Y6Ge2.5S14
Bandgap: 1.71 eV

Ti2CuS4
Bandgap: 0 eV

AgCdAsS3
Bandgap: 2.2 eV

SnBi2S4
Bandgap: 0.54 eV

Cs2Ag2SnS4
Bandgap: 2.72 eV

Ag3SbS3
Bandgap: 1.8 eV